Cu₂CdSiS₄ ($E_g$ = 2.45 eV) is a semiconductor. $E_g$(RbCuZrSe₃) = 0.95 eV. The accepted value for the band gap of Cu₂BaSnSe₄ is around 1.72 eV. YbCu₂Si₂ is a metal ($E_g$ = 0 eV). What is the band gap of Cu₃DyS₃? It is around 1.6 eV. What is the band gap of Cu₂Te? It is 1.04 eV. The accepted value for the band gap of CuAlCl₄ is about 4.39 eV. The band gap in CsCdYSe₃ amounts to approximately 2.54 eV. The accepted value for the band gap of CsInSnS₄ is 2.92 eV. Take the band gap of CsGaSe₃ to be 2.17 eV.